Experimental results

compound & method & value [mole fraction of SrO] \\
\hline
CaO (Fm-3m, 1100 K): Solubility limit of Sr in CaO at 1100 K: the fraction x in Ca1-xSrxO at the Ca-rich edge of the miscibility gap, whose Sr-rich edge is at x = 0.71 & experiment & 0.24 \\